Re2B
Band gap: 0 eV

ReO3
Band gap: 0 eV

Cd2Re2O7
Band gap: 0 eV

Re
Band gap: 0 eV